Experimental results

Li3Bi (Fm-3m, between LiBi and Li₃Bi, on lithiation, at 393 K, from charge–discharge curves, on a ball-milled composite, for Li) by measurement -> electrode voltage 0.78 V
LiSn (P2/m, roughly, between LiSn and Li₂Sn₅, at room temperature, from the open-circuit voltage, on a lithiated bulk tin electrode, for Li) by measurement -> electrode voltage 0.66 V
LiIn (Fd-3m, from LiIn to In, by coulometric titration, for Li) by measurement -> electrode voltage 0.62 V
NaNiO2 (C2/m, the first of four plateaus on charging, from the open-circuit voltage, on a powder, for Na) by measurement -> electrode voltage 2.59 V